composition	value (experimental) [Se fraction x of the anion sites in NaCr(Te1-xSex)2]
NaCrSe2 (R-3m): Lowest Se fraction x at which Te-substituted NaCrSe2, NaCr(Te1-xSex)2, was confirmed to keep the R-3m stacking of NaCrSe2 (32% of the Se replaced by Te). It is a bound, not the phase boundary: crystals with x of 0.5 or less have the P-3m1 stacking of NaCrTe2	0.68